How wide is the bandgap in PrCrO₃? It's around 3.2 eV.

For PrRu₄As₁₂, the bandgap is zero.

The conduction band of PrO₂ lies about 2.0 eV above its valence band.

Pr is a metal, with no bandgap.